The energy gap of Hf5Ge3 is 0 eV, as it is metallic. It takes approximately 2.3 eV to lift an electron across the energy gap of CsSn0.28Ge0.72Br3.